According to lab measurements, H5RhC3NClO2 (P21/c, 293 K) has a unit cell of 13.7 Å³ per atom.
According to lab measurements, EuPdGa3 (Cmcm) has a unit cell of a = 6.41 Å, b = 10.38 Å, c = 5.94 Å.
In the laboratory, NaC5O4N2H5 (P-1, 93 K) shows a unit cell of 10.5 Å³ per atom.
In the laboratory, Cs2Ge2S5 (C2/c, 294 K) shows a unit cell of 31.5 Å³ per atom.
In the laboratory, Na3Ni2BiO6 (C2/m) shows a unit cell of a = 5.4 Å, b = 9.35 Å, c = 5.68 Å.
In the laboratory, ThAgPO (P4/nmm) shows a unit cell of a = 3.96 Å, c = 8.78 Å.
In the laboratory, C18H14N2S4 (P21/c, 295 K) shows a unit cell of a = 8.51 Å, b = 13.05 Å, c = 7.97 Å.
In the laboratory, Sr3Ga2Cl2O5 (P21) shows a unit cell of 18.3 Å³ per atom.
In the laboratory, Ba2MnMoO6 (Fm-3m) shows a unit cell of a = 8.17 Å, 13.6 Å³ per atom.
In the laboratory, NdO0.5F0.5BiS2 (P4/nmm, powder, tetragonal layered REOBiS2 type, 300 K) shows a unit cell of a = 4 Å, c = 13.42 Å.
In the laboratory, Y0.95Er0.05NbO4 (C2/c) shows a unit cell of a = 7.61 Å, b = 10.94 Å, c = 5.29 Å.
According to lab measurements, I2O4 (P21/c) has a unit cell of a = 8.48 Å, b = 6.7 Å, c = 8.33 Å.
According to lab measurements, NaAs4BrO6 (Pnma) has a unit cell of a = 18.98 Å, b = 5.24 Å, c = 8.04 Å, 16.7 Å³ per atom.
In the laboratory, UCdO4 (Cmmm, powder) shows a unit cell of b = 7.02 Å.
In the laboratory, HfNCl (R-3m, powder, beta (SmSI-type), hexagonal setting) shows a unit cell of a = 3.58 Å, c = 27.71 Å.
According to lab measurements, Si3P4 (P-43m, nanostructure) has a unit cell of a = 5.04 Å.
According to lab measurements, Cs3Sb2Cl9 (P-3m1) has a unit cell of a = 7.63 Å, c = 9.35 Å.
In the laboratory, C7H5Cl6OSb (P21/m, 123 K) shows a unit cell of 16.6 Å³ per atom.
In the laboratory, ZnCO3 (R-3c) shows a unit cell of a = 4.65 Å, c = 15 Å.
In the laboratory, LaTiO3 (Pnma, powder, 293 K) shows a unit cell of a = 5.62 Å.
In the laboratory, LiFePHO5 (P-1, 293 K) shows a unit cell of a = 5.35 Å, b = 7.29 Å, c = 5.12 Å.
In the laboratory, Sr2TmReO6 (P21/c, powder) shows a unit cell of b = 5.79 Å.
In the laboratory, KBF4 (Pnma) shows a unit cell of a = 8.67 Å, b = 5.5 Å, c = 7.03 Å, 14.0 Å³ per atom.
According to lab measurements, Y2Zr2O7 (Fm-3m) has a unit cell of a = 5.2 Å.
In the laboratory, CsGdMnSe3 (Cmcm, 153 K) shows a unit cell of a = 4.24 Å, b = 15.76 Å, c = 11.14 Å.
According to lab measurements, PH10SN3O2 (P-1) has a unit cell of 9.7 Å³ per atom.
In the laboratory, Mg3V2O8 (Cmce, powder, orthorhombic) shows a unit cell of a = 6.06 Å, b = 11.44 Å, c = 8.32 Å.
In the laboratory, Ba2LiReN4 (P21/m) shows a unit cell of a = 6.51 Å, b = 5.99 Å, c = 7.37 Å.
According to lab measurements, AgGaO2 (R-3m, 3-layer polytype, powder) has a unit cell of a = 2.99 Å, c = 18.53 Å.
In the laboratory, Bi2SeO5 (Aem2, 293 K) shows a unit cell of a = 11.43 Å, b = 16.24 Å, c = 5.49 Å, 15.9 Å³ per atom.
In the laboratory, Ni4N (Pm-3m, film) shows a unit cell of a = 3.77 Å.
According to lab measurements, Cs2SnBr0.52Cl5.48 (Fm-3m) has a unit cell of a = 10.42 Å.